Band gap
- LiVO3: 3.1 eV
- Li3InP2: 1.99 eV
- LiGe2N3: 4.16 eV
- Li2O2: 3.0 eV
- Li2ZrTeO6: 4.06 eV
- Li2Nd2Ti3O10: 3.65 eV
- LiAsSe2: 1.06 eV
- Li0.016Ni0.984O: 3.85 eV
- LiNb3O8: 3.71 eV
- Li2MnO3: 2.17 eV